Reported measurements

Ni3Sn4 (C2/m) | lab-measured | formation enthalpy -177.3 kJ/mol
ThO2 (Fm-3m, cubic) | lab-measured | formation enthalpy -1226 kJ/mol